Band gap
- CsGdZnS3: 3.7 eV
- Ba3Sc1.5In0.5O5Cu2S2: 2.8 eV